For Re24Sc5, the forbidden gap is zero.

V3Re7 has no forbidden gap: it is a metal.

ReBe22 has no forbidden gap: it is a metal.

Another example is ReSi2, with a forbidden gap of 0.13 eV.

RbLaTa2O7 exhibits a forbidden gap of 3.88 eV.

Rb2InP2S7 has a forbidden gap of 3.23 eV.